Values from experiment

composition & method & unit cell \\
\hline
Sc0.53Ta0.47Co2 (Fd-3m) & experiment & a = 6.83 Å \\
Pt0.97Rh0.03Bi2 (P31m, doped, trigonal (gamma), 293 K) & experiment & a = 6.58 Å, c = 6.15 Å \\
Y0.5Lu0.5MnO3 (P63cm, 300 K) & experiment & a = 6.09 Å, c = 11.38 Å \\
Cu0.01Bi2SeS2 (Pnma) & experiment & a = 11.5 Å, b = 4.03 Å, c = 11.3 Å \\
TaIr3 (Pm-3m) & experiment & a = 3.89 Å, 14.7 Å³ per atom \\
Ti4SiC3 (P63/mmc, film, 90 nm) & experiment & a = 3.05 Å, c = 22.67 Å \\
Eu4Au2O9 (Pbcn) & experiment & a = 11.82 Å, b = 5.99 Å, c = 11.8 Å, 13.9 Å³ per atom \\
LaGa0.84Si1.16 (I41/amd, 120 K) & experiment & a = 4.31 Å, c = 14.29 Å \\